The band gap in diarsenic triselenide (As2Se3) amounts to 2.1 eV. Cu3AsS4 has a 1.24 eV band gap. For In0.821Ga0.179As, the band gap is about 0.54 eV. The band gap of BaRu2As2 is 0 eV, as it is metallic. What is the band gap of AsP? It is around 0.23 eV. BaZn2As2 is known to have a band gap of approximately 0.23 eV.